Another example is Cu3PSe4, with a forbidden gap of about 1.35 eV.

Eg(FeSe2) = 0.9 eV.